Some typical values of the band-gap energy are 2.7 eV for BiTaO4, 2.82 eV for CrTaO4, 0 eV for TaSe3 and 0 eV for Ta.